| Crystal | Eg (eV) |
|---|---|
| CuSe2Cl | 1.45 |
| CsPbBr1.2Cl1.8 | 2.65 |
| Rb2CuCl2Br2 | 1.88 |
| CaCl2 | 10.5 |
| BaZn(TeO3)Cl2 | 4.48 |
| RbPb2Cl2Br3 | 3.62 |
| CsNiCl3 | 3.51 |
| KClO4 | 6.0 |
| Cs2In2Cl6 | 3.0 |
| CuBiSeCl2 | 1.33 |